Bandgap
- LiBa2InS4: 3.05 eV
- BaGa2SiS6: 3.75 eV